BaO (Fm-3m) by measurement -> elastic constant C44 34 GPa
AgCl (Fm-3m, at a low temperature, from ultrasonic speeds of sound, on a single crystal) by measurement -> elastic constant C44 6.9 GPa
NaCl (Fm-3m, B1 rocksalt, 300 K) by measurement -> elastic constant C44 13 GPa
AgI (P63mc, 295 K) by measurement -> elastic constant C44 3.7 GPa
PbTe (Fm-3m, 10 K) by measurement -> elastic constant C44 15 GPa
KP(HO2)2 (I-42d, 295 K) by measurement -> elastic constant C44 13 GPa
Li2O (Fm-3m, 300 K) by measurement -> elastic constant C44 59 GPa
VSi2 (P6222) by measurement -> elastic constant C44 136 GPa
Ta (Im-3m) by measurement -> elastic constant C44 82 GPa
CaO (Fm-3m, 298 K) by measurement -> elastic constant C44 81 GPa
Ta0.096W0.904 (Im-3m, 298 K) by measurement -> elastic constant C44 146 GPa
Ni (Fm-3m, 300 K) by measurement -> elastic constant C44 124 GPa
Ti (P63/mmc) by measurement -> elastic constant C44 46 GPa
Fe0.412Ni0.588 (Fm-3m) by measurement -> elastic constant C44 112 GPa
BiB3O6 (C2, alpha, monoclinic, 293 K) by measurement -> elastic constant C44 23 GPa
Fe2SiO4 (Pnma) by measurement -> elastic constant C44 46 GPa
SrTiO3 (Pm-3m, cubic perovskite, 295 K) by measurement -> elastic constant C44 121 GPa
TiO2 (P42/mnm) by measurement -> elastic constant C44 124 GPa
MoPbO4 (I41/a) by measurement -> elastic constant C44 26 GPa
Ga2O3 (C2/m) by measurement -> elastic constant C44 48 GPa
MnO (Fm-3m) by measurement -> elastic constant C44 79 GPa
YS (Fm-3m) by measurement -> elastic constant C44 30 GPa
Ca2.99Mg0.01Fe1.96Al0.04Si3O12 (Ia-3d) by measurement -> elastic constant C44 84 GPa
InPS4 (I-4) by measurement -> elastic constant C44 23 GPa
AgAu3 (Fm-3m) by measurement -> elastic constant C44 49 GPa
NiAl (Pm-3m) by measurement -> elastic constant C44 116 GPa
NaF (Fm-3m, 300 K) by measurement -> elastic constant C44 28 GPa
Li (Im-3m) by measurement -> elastic constant C44 9.6 GPa
Al (Fm-3m, 300 K) by measurement -> elastic constant C44 28 GPa
Tb (P63/mmc, 295 K) by measurement -> elastic constant C44 21 GPa
Mn2Fe3 (Fm-3m, 293 K) by measurement -> elastic constant C44 142 GPa